Values from experiment

Q: What plasma energy has been measured for PrAlSi (I41md, 295 K)?
A: 0.93 eV.

Q: What plasma energy has been measured for CrFeAs (P-62m, along c, 6 K)?
A: 0.879 eV.

Q: What plasma energy has been measured for TaNiTe5 (Cmcm, along c)?
A: 2.6 eV.

Q: What plasma energy has been measured for ZrN (Fm-3m, at room temperature, by spectroscopic ellipsometry, on an epitaxial film)?
A: 8.07 eV.

Q: What plasma energy has been measured for Ca(NiAs)2 (I4/mmm, in the basal plane, 300 K)?
A: 4.34 eV.

Task: give the experimental result for TiSi2 (Fddd).
Answer: plasma energy 4.2 eV

Task: give the experimental result for Ag (Fm-3m, from infrared optical properties).
Answer: plasma energy 9.01 eV

Q: What plasma energy has been measured for CaFe2As2 (Fmmm, in the basal plane, 5 K)?
A: 0.873 eV.

Q: What plasma energy has been measured for Au0.5Ag0.5 (Fm-3m, film)?
A: 9.02 eV.

Task: give the experimental result for W (Im-3m).
Answer: plasma energy 6.41 eV

Task: give the experimental result for HfN (Fm-3m, film, 295 K).
Answer: plasma energy 8.09 eV

Q: What plasma energy has been measured for La0.19Y0.81H2 (Fm-3m)?
A: 4.28 eV.

Q: What plasma energy has been measured for BaFe2As2 (I4/mmm, in the basal plane, 300 K)?
A: 1.87 eV.

Task: give the experimental result for Ti0.5Nb0.5N (Fm-3m).
Answer: plasma energy 8.67 eV

Task: give the experimental result for La3Ni2O7 (Cmcm, in the basal plane, 150 K).
Answer: plasma energy 0.478 eV

Task: give the experimental result for Sr2RuO4 (I4/mmm, in the basal plane, 290 K).
Answer: plasma energy 3.4 eV

Task: give the experimental result for BaNi2As2 (I4/mmm, in the basal plane, 300 K).
Answer: plasma energy 4.67 eV

Task: give the experimental result for Nb3Ge (Pm-3n, by far-infrared transmission, on a film).
Answer: plasma energy 4 eV